The bandgap is 0 eV for CeIr2, 0 eV for UIr2, 0 eV for Ir4Si10Y5 and 1.49 eV for IrI3.